The band-gap energy is 4.9 eV for ytterbium oxide, 0 eV for YbCu2Ge2, 0 eV for ytterbium, 0 eV for YbGa5Co, 1.35 eV for ytterbium monoselenide, 0 eV for YbCuGe, 1.0 eV for ytterbium(II) sulfide, 0.3 eV for ytterbium hexaboride, 1.8 eV for ZnCe6Si2S14 and 3.72 eV for Li0.9Zn0.1Ge1.9Ga0.1N3.